Nb₂P₅ has no band gap: it is a metal.

Take the band gap of BaNb₂P₂O₁₁ to be approximately 3.55 eV.

The accepted value for the band gap of strontium metaniobate (SrNb₂O₆) is 4.18 eV.

Scandium niobate (ScNbO₄) (Eg = 4.8 eV) is a wide-gap material.

The band gap of Nb₂Sn₂O₇ is 2.3 eV.

Niobium monoxide is a metallic conductor, and has no band gap.

Nb₃Bi is a metal (Eg = 0 eV).

NbBe₁₂ is a metallic conductor, and has no band gap.

LiNb0.11Ta0.89O3 is a wide-gap material whose band gap is 4.01 eV.

With a band gap of about 3.8 eV, Ba₅Nb₄O₁₅ is a wide-gap material.